Reported measurements

formula, source, value [mJ K^-4 mol^-1]
"CaAgAs (P-62m, powder): Coefficient A of the T^3 lattice heat capacity (C/T = A T^2 + gamma, fitted only from 2 to 2.3 K) with no As replaced by P (x = 0, CaAgAs): 0.39(11), against 0.224(2) in CaAgP. A larger A means softer acoustic phonons", lab-measured, 0.39